What is the band gap of trivanadium silicide (V₃Si)? It has none, as it is a metal. With a band gap of around 3.9 eV, LiMgP0.83V0.17O4 is a wide-gap material. ZrV₂ has no band gap: it is a metal. The band gap of VTa₃S₆ is 0 eV, as it is metallic.